The band gap of Al3Nb is 0 eV, as it is metallic.

What is the band gap of CsAl0.33W1.67O6? It is 3.5 eV.

The band gap of CuAlBr4 is 4.39 eV.

Nb4AlC3 is a metallic conductor, and has no band gap.

NaAlSi is a metal ($E_g$ = 0 eV).

AgTe is a semiconductor. Its band gap is 0.73 eV.

Cs2AgSbBr6 is characterized by a band gap of about 1.64 eV.

The band gap of NiAg2O2 is 0 eV, as it is metallic.

AgBiSeO is characterized by a band gap of 0.95 eV.

Ag5Zn8 is metallic, so its band gap is 0 eV.